Bandgap
- Hf3N4: 1.8 eV
- Bi2O2NCN: 1.8 eV
- NaSbS2: 1.73 eV
- NaSb: 0.82 eV
- NaSbO3: 3.6 eV
- Hg2Na: 0 eV
- NaCl: 8.7 eV
- Cs2NaFeCl6: 2.07 eV
- NaCu2O2: 2.25 eV
- K2Na2Sn3S8: 2.38 eV